[lab-measured] Mn2AlB2 (Cmmm): Neel temperature (antiferromagnetic order) with 35% of the Mn in Mn2AlB2 replaced by Fe, up from 315 K undoped: value = 385 K
[lab-measured] Y2Ni7 (R-3m, 3-layer polytype, polycrystal): Curie temperature (weak itinerant ferromagnetic order, ascribed to the rhombohedral phase) with 30% of the Y replaced by La, Y1.4La0.6Ni7; unchanged within the 2 K uncertainty from 53 K in Y2Ni7: value = 54 K
[lab-measured] Sm(MnSi)2 (I4/mmm, powder): Neel temperature (antiferromagnetic order of the Mn moments) of Ge-free SmMn2Si2, the reference for Ge substitution on the Si site: value = 432 K
[lab-measured] Mn5Ge3 (P63/mcm, film, 3 nm): Ferromagnetic Curie temperature (approximate) of a roughly 3 nm epitaxial Mn5Ge3 film on Ge(111), reported to have 2.2% compressive in-plane strain (-2.2% with tensile strain positive): value = 325 K
[lab-measured] BaTiO3 (Amm2, polycrystal): Temperature of the transition from the rhombohedral to the orthorhombic (Amm2) ferroelectric phase on heating, with 10% of Ba replaced by Ca (Ba0.9Ca0.1TiO3); Ca lowers this transition: value = 148 K
[lab-measured] NbFe2 (P63/mmc, polycrystal): Curie temperature (ferromagnetic order, with glassy behaviour below it) with 45% of the Nb in NbFe2 replaced by Hf; undoped NbFe2 is antiferromagnetic below about 16 K: value = 36 K
[lab-measured] Al2CuO4 (Fd-3m, powder): Spin-glass freezing temperature with all the Al of CuAl2O4 replaced by Ga (x = 1), up from 2.30 K at x = 0: value = 2.89 K
[lab-measured] Bi2Te3 (R-3m): Ferromagnetic Curie temperature of Bi1.96Mn0.04Te3 (Mn on 2% of Bi sites); no transition was seen with Mn on 1% of Bi sites or fewer: value = 9 K
[lab-measured] NaCN (Pmmn, powder): Ferroelastic ordering temperature of the CN axes (cubic to Immm, above the Pmmn ground state) with 8% of the Na in NaCN replaced by K (288 K in pure NaCN): value = 211 K
[lab-measured] Sr2CrO4 (I4/mmm, powder): Néel temperature of tetragonal Sr2CrO4, below which the Cr spins order antiferromagnetically with in-plane wave vector (1/2, 1/2): value = 110 K
[lab-measured] Cr (Im-3m): Néel temperature (paramagnet to commensurate spin-density-wave antiferromagnet) of bcc Cr with 0.7 at.% of the Cr replaced by Mn: value = 455 K
[lab-measured] LiTaO3 (R3c): Ferroelectric Curie temperature of LiTaO3 with 58% of the Ta replaced by Nb, up from 873 K in congruent LiTaO3: value = 1215 K
[lab-measured] Nd (P63/mmc, polycrystal): Néel temperature (magnetic ordering, taken by the author as antiferromagnetic) of dhcp Nd with 37 at.% of the Nd replaced by La, down from 19 K in pure Nd: value = 10 K
[lab-measured] Mn3Sn (P63/mmc, polycrystal): Spin-reorientation temperature of Mn2FeSn (one third of the Mn replaced by Fe): in-plane ferromagnet above it, canted order (ferromagnetic along c plus antiferromagnetic in the plane) below: value = 200 K
[lab-measured] NiO (R-3m, film): Néel temperature (antiferromagnetic order) of NiO under biaxial tension in the cubic (001) plane, with in-plane 4.201 Å and out-of-plane 4.164 Å against 4.178 Å and 523 K in bulk. The authors attribute the drop to point defects as well as strain: value = 471 K
[lab-measured] Cr (Im-3m, film, 200 nm): Néel temperature (spin-density-wave antiferromagnetic order) of a 200 nm epitaxial Cr film with 2.6 at.% Co on MgO(100): value = 222 K
[lab-measured] Mn3Ga (P63/mmc, polycrystal): Temperature of the ferromagnetic to antiferromagnetic transition on cooling in hexagonal Mn2.9Ga with Fe replacing 40% of the Mn (not Ga); Fe lowers the antiferromagnetic ordering temperature: value = 150 K
[lab-measured] CrBO3 (R-3c): Néel temperature of CrBO3: the Cr spins order antiferromagnetically on cooling below this temperature: value = 15 K
[lab-measured] InAs (F-43m, film): Ferromagnetic Curie temperature of the (In,Fe)As matrix with 8% of In replaced by Fe and 2.8e19 cm-3 electrons from Be co-doping (Fe-rich zinc-blende regions in the same film order separately, at a higher temperature): value = 28 K
[lab-measured] LaCrSb3 (Pbcm): Ferromagnetic Curie temperature of single-crystal LaCrSb3 with no V, the reference for the V-substituted series: value = 133 K
[lab-measured] MnPS3 (C2/m): Néel temperature (antiferromagnetic order) of undoped MnPS3, the x = 0 reference of a Mn1-xMgxPS3 series: value = 78 K
[lab-measured] Fe3Ge (Fm-3m): Ferromagnetic Curie temperature of bcc-based cubic (Fe1-xNix)3Ge with half of the Fe replaced by Ni (x = 0.5); down from 770 K at x = 0.15: value = 570 K
[lab-measured] Fe2As (P4/nmm): Néel temperature (antiferromagnetic order) of tetragonal Fe2As-type FeMnAs, that is Fe2As with half of its Fe replaced by Mn; the Mn occupies the square-pyramidal site and the Fe stays on the tetrahedral site: value = 463 K
[lab-measured] Ni3(SnS)2 (R-3m): Ferromagnetic Curie temperature of Co3Sn2S2, the end member with all the Ni of Ni3Sn2S2 replaced by Co: value = 178 K
[lab-measured] CrB2 (P6/mmm): Approximate temperature at which the ordered Cr moment of the incommensurate cycloidal antiferromagnetic state vanishes on heating (loss of the 001+ magnetic satellite): value = 84 K
[lab-measured] ZnSe (F-43m): Approximate temperature up to which implanted Li stays on substitutional (presumably Zn) lattice sites in ZnSe; above it the Li diffuses out: value = 500 K
[lab-measured] EuO (Fm-3m, film): Ferromagnetic Curie temperature of a thick EuO film with 2.5% O vacancies, EuO0.975 (stoichiometric EuO: 69 K): value = 140 K
[lab-measured] Mn2AlB2 (Cmmm): Néel temperature: antiferromagnetic order sets in on cooling below this temperature: value = 313 K
[lab-measured] CuGeO3 (Pmma): Spin-Peierls (spin-singlet dimerisation) transition temperature of CuGeO3 with 0.42% of the Cu (not Ge) replaced by Zn; about 14 K undoped: value = 13.6 K
[lab-measured] EuO (Fm-3m): Ferromagnetic Curie temperature of Eu1-xBaxO with x = 0.038 of the Eu replaced by Ba (pure EuO: 69 K): value = 64.8 K
[lab-measured] Cr (Im-3m): Néel temperature (spin-density-wave antiferromagnetic order) of bulk Cr with 2.6 at.% Co; pure Cr orders at 311 K: value = 319 K
[lab-measured] Sr (Fm-3m): Temperature at which fcc Sr transforms to bcc Sr at ambient pressure, where their Gibbs energies are equal; bcc is stable above it (uncertainty 3 K): value = 820 K